LaBi₂ClO₄
Band-gap energy: 2.79 eV

LaVSb₃
Band-gap energy: 0 eV

CuLa₃GeS₇
Band-gap energy: 2.57 eV

LaVO₃
Band-gap energy: 1.1 eV